Laboratory data

Measurements on Fe1.8Ni0.96Rh0.24P (I-4, 295 K) yield a unit cell of a = 9.09 Å, c = 4.49 Å.
Measurements on C20H12S3 (P21, 296 K) yield a unit cell of 11.4 Å³ per atom.
Measurements on DyTaO4 (P2/c, powder, 300 K) yield a unit cell of b = 5.47 Å.
Measurements on SrVSeO5F (Pbca, 293 K) yield a unit cell of a = 8.03 Å, b = 12.93 Å, c = 9.78 Å, 14.1 Å³ per atom.
By experiment, one obtains for C14H18N4O2S2Si (C2, 173 K) a unit cell of 10.7 Å³ per atom.
By experiment, one obtains for CsNd2Ag3Te5 (Cmcm, 293 K) a unit cell of a = 4.61 Å, b = 16.22 Å, c = 18.75 Å, 31.8 Å³ per atom.
By experiment, one obtains for Ca2Y2Si4CO16 (Pnma) a unit cell of a = 14.3 Å, b = 12.93 Å, c = 6.73 Å, 12.4 Å³ per atom.
Measurements on Mn2CoGa (F-43m) yield a unit cell of a = 5.87 Å.
By experiment, one obtains for Ba3In2Cu2Se2O5 (I4/mmm, powder) a unit cell of a = 4.22 Å.
By experiment, one obtains for Ba2VSi2O8 (P4bm) a unit cell of a = 8.48 Å, c = 5.25 Å, 14.5 Å³ per atom.
By experiment, one obtains for UAl3 (Pm-3m) a unit cell of a = 4.25 Å, 19.2 Å³ per atom.
Measurements on CoTe2 (P-3m1) yield a unit cell of a = 3.79 Å, c = 5.42 Å.
By experiment, one obtains for Mg3Sb2 (P-3m1, polycrystal) a unit cell of a = 4.56 Å, c = 7.23 Å.
By experiment, one obtains for K2Ge2Se5 (P21/c, 100 K) a unit cell of 31.1 Å³ per atom.
By experiment, one obtains for KRb2FeF6 (Fm-3m, 293 K) a unit cell of a = 8.87 Å, 17.4 Å³ per atom.
Measurements on H3CO3 (P21/c, 100 K) yield a unit cell of 8.7 Å³ per atom.
By experiment, one obtains for LiInSiO4 (Pnma, 293 K) a unit cell of a = 10.5 Å, b = 6.06 Å, c = 4.84 Å, 11.0 Å³ per atom.
Measurements on FeN (F-43m) yield a unit cell of a = 4.31 Å, 10.0 Å³ per atom.
By experiment, one obtains for Cs2U7 (Pbam) a unit cell of a = 6.95 Å, b = 19.71 Å, c = 7.4 Å, 56.3 Å³ per atom.
Measurements on AgH5C5N2O2 (P21/c, 294 K) yield a unit cell of 10.0 Å³ per atom.
By experiment, one obtains for ZnS0.6Se0.4 (F-43m) a unit cell of a = 5.53 Å.
By experiment, one obtains for BaNaB9O15 (R3c) a unit cell of a = 11.09 Å, c = 17.39 Å, 11.9 Å³ per atom.
Measurements on SbH14C4N2Cl5 (P21/c, 297 K) yield a unit cell of 12.6 Å³ per atom.
By experiment, one obtains for Zr3Co (Cmcm) a unit cell of a = 3.27 Å, b = 10.84 Å, c = 8.95 Å, 19.8 Å³ per atom.
Measurements on Ag7PSe6 (P213, 293 K) yield a unit cell of a = 10.77 Å, 22.3 Å³ per atom.
By experiment, one obtains for PuGa5Co (P4/mmm) a unit cell of a = 4.23 Å.
By experiment, one obtains for Zn0.99Al0.01O (P63mc, doped, wurtzite (B4)) a unit cell of a = 3.25 Å, c = 5.2 Å.
Measurements on CaFe3P3O13 (P21/m, 293 K) yield a unit cell of 11.9 Å³ per atom.
By experiment, one obtains for Sb2Pd (Pa-3) a unit cell of a = 6.46 Å, 22.4 Å³ per atom.
Measurements on CdC2N3H2Cl (C2/c, 291 K) yield a unit cell of 13.0 Å³ per atom.
By experiment, one obtains for Nb2Fe3Ga (P63/mmc) a unit cell of c = 7.99 Å.
By experiment, one obtains for CrHgF6 (R-3) a unit cell of a = 5.13 Å, c = 14.27 Å.